compound & method & value [K] \\
\hline
Fe5SiB2 (I4/mcm, powder): Spin-reorientation temperature (easy-plane ferromagnet below, easy c axis above) with Ge replacing Si, nominal Fe5Si0.75Ge0.25B2 (0.10 Ge per formula unit by EDS), from the anisotropy field against temperature, to within 10 K; down from 190 K in undoped Fe5SiB2 by the same method & experiment & 140 \\